Measured properties

When InI (Cmcm, along c, 295 K) is measured, the linear thermal expansion coefficient is 72 10⁻⁶/K.

When Bi6Te2O15 (Pnma, powder, orthorhombic pingguite, along b, 298 K) is measured, the linear thermal expansion coefficient is 7.7 10⁻⁶/K.

When Zr2Co0.889Ni0.111 (I4/mcm, along c, 303 to 573 K) is measured, the linear thermal expansion coefficient is -14 10⁻⁶/K.

When Zr(WO4)2 (P213, 302 K) is measured, the linear thermal expansion coefficient is -9.21 10⁻⁶/K.

When URuGa (P-62m, in the basal plane, 300 K) is measured, the linear thermal expansion coefficient is 10.7 10⁻⁶/K.

When BeTe (F-43m, 300 K) is measured, the linear thermal expansion coefficient is 7.66 10⁻⁶/K.

Researchers measured CeSiO4 (I41/amd, powder, along c, 298 to 1158 K) and found that its linear thermal expansion coefficient is 5.89 10⁻⁶/K.

When RbTiOPO4 (Pna21, along c, 305 K) is measured, the linear thermal expansion coefficient is -4.16 10⁻⁶/K.

When Ti3Si0.25Ge0.75C2 (P63/mmc, in the basal plane, 298 to 1073 K) is measured, the linear thermal expansion coefficient is 8.8 10⁻⁶/K.

When Yb2O3 (Ia-3, polycrystal, 295 to 2708 K) is measured, the linear thermal expansion coefficient is 8.5 10⁻⁶/K.

When Zr2Co0.176Ni0.824 (I4/mcm, along c, 303 to 573 K) is measured, the linear thermal expansion coefficient is 11 10⁻⁶/K.

Researchers measured InI (Cmcm, along a, 298 to 498 K) and found that its linear thermal expansion coefficient is 11 10⁻⁶/K.